Some typical values of the band-gap energy are 0.9 eV for CrSbS₃, 3.21 eV for LaCrO₃, 1.67 eV for CrFeO₃, 1.5 eV for Bi₂FeCrO₆, 2.82 eV for CrTaO₄ and 0.4 eV for CrSiTe₃.